What is the forbidden gap of PrCu2Si2? It has none, as it is a metal. The accepted value for the forbidden gap of PrO2 is 2.0 eV. With a forbidden gap of about 3.8 eV, Pr2O3 is a wide-gap material. Take the forbidden gap of PrCrO3 to be about 3.2 eV. Take the forbidden gap of BaPrCuS3 to be 2.1 eV. The accepted value for the forbidden gap of PrZnAsO is approximately 1.9 eV.